SrRu2As2 has a band gap of 0 eV. It is a metal. SmZnAsO is known to have a band gap of around 1.9 eV.